CoTiO₃
Band gap: 2.25 eV

BiB₂O₄F
Band gap: 4.43 eV